Gap
- LaS0.813Se0.187F: 2.53 eV
- La2IOs2: 0 eV
- LaRu2P2: 0 eV
- La2Se3: 2.3 eV
- Co4La3Sn13: 0 eV
- La4Sb3: 0 eV